| Compound | Bandgap (eV) |
|---|---|
| IrSb2 | 0.98 |
| Ba2FeSbS5 | 0.95 |
| cesium antimony iodide (Cs3Sb2I9) | 2.04 |
| Bi(SbTe2)3 | 0.17 |
| MnSb2S4 | 1.0 |
| Bi3SbO7 | 2.71 |
| trirubidium antimonide (Rb3Sb) | 1.0 |
| Al0.2Ga0.8Sb | 0.94 |
| ErNi0.96Sb | 0.1 |
| CaFe4Sb12 | 0 |